| Crystal | E_g (eV) |
|---|---|
| Cu₂BaSnSeS₃ | 1.8 |
| Na₃Cu₄S₄ | 0 |
| Nb₂PdS₅ | 0 |
| Cu2GeS1.2Se1.8 | 1.26 |
| SrScCuS₃ | 2.24 |
| Cu1.10Ga1.09Ge0.91S4 | 2.49 |